The bandgap is 1.92 eV in RbTaGeS5, against 1.41 eV in Cu2.10Zn1.02Ge0.77Si0.20Se4. Ge12Pt4Th is a metal, with no bandgap. What is the bandgap of PtGe2? It has none, as it is a metal.